Experimental results

Experiment gives HgPd (P4/mmm) a unit cell of a = 3.03 Å, c = 3.692 Å, 16.95 Å³ per atom. Experiments find that La (P63/mmc) has a unit cell of a = 3.77 Å, c = 12.159 Å, 37.42 Å³ per atom. Experiment gives LaNi2 (Fd-3m) a unit cell of a = 7.262 Å, 15.96 Å³ per atom. Experiments find that V3AuN (Pm-3m) has a unit cell of a = 3.962 Å. Experiments find that GaSe (P-6m2, epsilon-GaSe, hexagonal layered) has a unit cell of a = 3.749 Å, c = 15.907 Å. Experiments find that H12C6SN2O5 (P21/c, 293 K) has a unit cell of 8.51 Å³ per atom. Experiments find that H2C (P21/c, 110 K) has a unit cell of 8.02 Å³ per atom. Experiment gives LiBS4Cl4O12 (P21/c) a unit cell of 17.47 Å³ per atom.